Some typical values of the bandgap are 2.2 eV for Cu3NaSn2O6, 1.2 eV for CuTe2Br, 0 eV for UCu2Sn, 1.93 eV for EuErCuS3, 1.38 eV for CuCo2O4, 1.2 eV for Cu2S (chalcocite), 1.95 eV for RbCuTeS3, 1.17 eV for Cu3O4V, 2.29 eV for CuGaS1.5Se0.5 and 0 eV for LaCuSb2.